La3LuSe6 is known to have a band gap of 1.26 eV.

AgTlSe2 is a semiconductor. Its band gap is approximately 0.72 eV.

The band gap in TaAgSe2O7 amounts to 3.55 eV.

Cu2ZnSn0.8Si0.2Se4 is characterized by a band gap of around 1.3 eV.

Consider Zn0.92Cd0.08Se, which has a band gap of about 2.61 eV.

BaGdCuSe3 is a semiconductor whose band gap is about 1.96 eV.

How wide is the band gap in Cu3NbS3.4Se0.6? It's 2.44 eV.

Ba3Ta2Se9 has a band gap of 1.6 eV.

NbSe2 has no band gap: it is a metal.

The conduction band of In4Se3 lies 0.65 eV above its valence band.